Values from experiment

Experiments find that CdBr2 (R-3m, 298.15 K) has a heat capacity of 76.71 J/(mol K). Experiment gives LaF3 (P-3c1, 298.15 K) a heat capacity of 90.28 J/(mol K). Experiments find that FeHO2 (Pnma, powder, 296 K) has a heat capacity of 73.88 J/(mol K). Experiment gives BeF2 (P3121, 298.15 K) a heat capacity of 51.84 J/(mol K). Experiment gives ZnSe (F-43m, 298 K) a heat capacity of 50 J/(mol K). Experiments find that Ti3SiC2 (P63/mmc, polycrystal, 295 K) has a heat capacity of 110 J/(mol K). Experiments find that Al(OH)3 (P21/c, 298.15 K) has a heat capacity of 93.1 J/(mol K). Experiments find that CaS (Fm-3m, 300 K) has a heat capacity of 47.4 J/(mol K). Experiments find that Y1.8Er0.18Zr0.02O3 (Ia-3, doped, cubic yttria (bixbyite), 300 K) has a heat capacity of 102.4 J/(mol K). Experiments find that SrCO3 (Pnma, 298.15 K) has a heat capacity of 81.4 J/(mol K). Experiments find that CdS (P63mc, 298.15 K) has a heat capacity of 47.3 J/(mol K). Experiment gives Ag (Fm-3m, 298.15 K) a heat capacity of 25.4 J/(mol K). Experiment gives C6H11F6N2P (P21/c, 298.15 K) a heat capacity of 331 J/(mol K). Experiment gives VCl3 (R-3, 298.15 K) a heat capacity of 93.2 J/(mol K). Experiment gives BaZrS3 (Pnma, powder, 298.15 K) a heat capacity of 125.6 J/(mol K). Experiments find that C8H6S2 (P21/c, 295.15 K) has a heat capacity of 198.6 J/(mol K).